Cs2LiVO4
Gap: 3.7 eV

V3Ge2
Gap: 0 eV

Ti0.875V0.125O2
Gap: 2.59 eV

V2Zn3O8
Gap: 2.96 eV

GdV2BiO8
Gap: 2.6 eV

ScV0.5P0.5O4
Gap: 3.46 eV